Some typical values of the band gap are 0 eV for Cu0.9Ni0.1 and 3.61 eV for CuBS2.